Table 3. Band-gap energy of some solids
Material	Eg (eV)
Bi4O5I2	2.18
La2O2SO4	5.3
sodium manganese orthophosphate (NaMnPO4)	5.18
disilver dimolybdate	2.63